Strontium iron niobate (Sr2FeNbO6) is known to have a gap of 2.06 eV.

Zr0.25Nb0.75 is a metallic conductor, and has no gap.

Niobium tetratelluride (NbTe4) is a metal, with no gap.

Niobium (Nb) has no gap: it is a metal.

La3Ga5.5Nb0.5O14 is a wide-gap material. Its gap is around 3.95 eV.

Nb0.78Ta0.22CuO3 is characterized by a gap of 1.97 eV.